Zr3N4 (I-43d) possesses a band gap of about 1.6 eV.

The band gap in BaZrN2 amounts to about 1.97 eV.

The valence and conduction bands of NdHfO2N are separated by approximately 3.4 eV.

Li0.2Zn0.8Ge1.2Ga0.8N3 ($E_g$ = 3.16 eV) is a wide-gap material.

What is the band gap of CsTaN2? It is approximately 2.2 eV.

The band gap in tin(IV) nitride (Sn3N4) amounts to 1.55 eV.